## BeTe (F-43m): Volume of zinc-blende BeTe as a fraction of its zero-pressure volume, Vt/V0, at which it transforms to the NiAs structure under compression
Measured results
value: 0.715 1

## FeSi (Pm-3m, powder, CsCl-type (B2), 300 K): K0', third-order Birch-Murnaghan fit excluding 13, 15 and 17 GPa data
Measured results
value: 4.2 1